Another example is gadolinium sulfofluoride (GdSF), with a band gap of around 2.53 eV.

Take the band gap of cadmium thiochromite (CdCr2S4) to be 1.6 eV.

Cobalt phosphosulphide (CoPS) (E_g = 0.4 eV) is a narrow-gap material.

The band gap of Ni3Bi2S2 is 0 eV, as it is metallic.